Sr2InO3CuS
Bandgap: 2.29 eV

Ca5In2Sb6
Bandgap: 0.64 eV